For AgInSe₂, $E_g$ = 1.23 eV. The valence and conduction bands of NbAgSe₂O₇ are separated by 3.12 eV. The band gap in Ag₂O amounts to about 1.2 eV. Take the band gap of AgLa₃GeS₇ to be approximately 2.5 eV. AgGaSe₂ is a semiconductor with a band gap of about 1.8 eV. AgInGeSe₄ is a semiconductor with a band gap of 1.58 eV.